| Compound | Energy gap (eV) |
|---|---|
| Ca₃Ir₄Ge₄ | 0 |
| Ir₃Th | 0 |
| IrSi₃As₃ | 1.2 |
| CeIr₂ | 0 |
| IrNb | 0 |
| Ir₃Si₅Y₂ | 0 |